Niobium tin carbide is a metal (Eg = 0 eV).

CsInSnS₄ possesses a forbidden gap of around 2.92 eV.

With a forbidden gap of around 3.1 eV, barium stannate is a wide-gap material.

Consider Ba3Sn0.87Bi2.13Se8, which has a forbidden gap of 0.79 eV.